| formula | unit cell, experimental |
|---|---|
| Te2MoO7 (P21/c) | 14.65 Å³ per atom |
| Pd2.220Au1.080Sn0.700 (Pm-3m) | a = 3.989 Å |
| BeO (P42/mnm) | a = 4.75 Å, c = 2.47 Å, 6.97 Å³ per atom |
| Nb5GaSn2 (I4/mcm) | a = 10.586 Å, c = 5.177 Å |
| C11H11ClS (P-1, 100 K) | 10.00 Å³ per atom |
| Ba5Ta4O15 (P-3m1) | a = 5.776 Å, c = 11.82 Å, 14.23 Å³ per atom |
| Cd0.7246Zn0.2754S (P63mc) | c = 6.593 Å |
| Ca3TaGa3Si2O14 (P321, 100 K) | a = 8.098 Å, c = 4.977 Å |
| Ga2O3 (C2/m, powder, beta, monoclinic, 300 K) | b = 3.038 Å |
| Sr2NiTeO6 (C2/m, powder) | c = 5.622 Å |
| Cs2MnF6 (Fm-3m, powder) | a = 8.972 Å |
| C9H9NO2S (P-1, 296 K) | 10.60 Å³ per atom |
| BH10C4N3 (P21/c, 203 K) | 9.30 Å³ per atom |
| C18H12F6N2 (C2/c, 90 K) | a = 34.838 Å, b = 4.952 Å, c = 18.965 Å |
| Pr2InGe2 (P4/mbm) | a = 7.532 Å, c = 4.347 Å, 24.66 Å³ per atom |
| Sb2S3 (Pnma) | a = 11.32 Å, b = 3.833 Å, c = 11.233 Å, 24.37 Å³ per atom |
| K3H6C2PO8 (P-1, 296 K) | 12.35 Å³ per atom |
| Na2FeCuF7 (C2/c, 293 K) | 12.72 Å³ per atom |
| Dy5C2Br9 (P21/c, 293 K) | 28.27 Å³ per atom |
| PrNiO3 (Pnma) | a = 5.375 Å, b = 7.621 Å, c = 5.415 Å, 11.09 Å³ per atom |
| UP2H10CO11 (Pnma, 100 K) | a = 7.401 Å, b = 9.712 Å, c = 14.587 Å, 10.48 Å³ per atom |
| In4GeS4 (Pa-3) | a = 12.123 Å, 24.75 Å³ per atom |
| CuAlSe2 (I-42d) | a = 5.604 Å |
| KHI2F12 (I4/mcm, 113 K) | a = 9.706 Å, c = 10.548 Å, 15.53 Å³ per atom |
| C12H12Cu3N8 (P-1, 123 K) | 10.28 Å³ per atom |
| Zr0.8692Sc0.1308O1.9346 (P42/nmc, nanostructure) | c = 5.096 Å |
| Ca2RuO4 (Pbca, powder, 180 K) | a = 5.394 Å, b = 5.6 Å, c = 11.765 Å |
| Cr3Te4 (C2/m, ceramic, monoclinic NiAs-derived, ordered Cr vacancies, 300 K) | a = 13.985 Å, b = 3.934 Å, c = 6.866 Å |
| SrHg (Pm-3m) | a = 3.922 Å, 30.16 Å³ per atom |
| CsMo3Br3Cl4 (P31c) | a = 10.06 Å, c = 14.7 Å, 29.28 Å³ per atom |
| ZnH6Cl2O3 (P-1, 208 K) | 12.25 Å³ per atom |
| H6C3O2 (P21/c) | 9.15 Å³ per atom |